tetratitanium heptoxide (Ti₄O₇)
Band gap: 0.25 eV

lithium ditungstate
Band gap: 4.03 eV

Al₂SiO₅
Band gap: 9.4 eV

GaInO₃
Band gap: 3.3 eV

NaFe(WO₄)₂
Band gap: 2.3 eV

Er₂Ti₂S₂O₅
Band gap: 1.94 eV